Another example is Li₂Ga₂GeS₆, with a band gap of around 3.51 eV.

Lithium zinc phosphide is known to have a band gap of approximately 2.04 eV.

NaLiZnS₂'s band gap is 3.41 eV.

For LB4, the band gap is approximately 10.1 eV.

LiGe₂N₃ ($E_g$ = 4.16 eV) is a wide-gap material.

Li₂ZnGeSe₄'s band gap is around 2.5 eV.

LiMgP is known to have a band gap of 2.43 eV.

For Li₂CoSnS₄, $E_g$ = 2.42 eV.

The conduction band of LiCu₃TiTe₄ lies 1.34 eV above its valence band.

Lithium gallium telluride possesses a band gap of approximately 2.31 eV.